SiB3 is known to have a band gap of 2.0 eV.

The band gap in Cu2SiS3 amounts to about 2.56 eV.

MnSi has a band gap of 0 eV. It is a metal.

CeCoSi3 is a metal (E_g = 0 eV).

B6Si is a semiconductor with a band gap of around 0.5 eV.

The accepted value for the band gap of Ca2Si is approximately 0.9 eV.

The valence and conduction bands of Y4Si3S12 are separated by 2.5 eV.

MgPtSi has a band gap of 0 eV. It is a metal.

What is the band gap of LaRhSi2? It has none, as it is a metal.

What is the band gap of Ba3SiO? It is 0.62 eV.